| Material | $E_g$ (eV) |
|---|---|
| GeS0.79Se0.21 | 1.49 |
| CuAlSe₂ | 2.67 |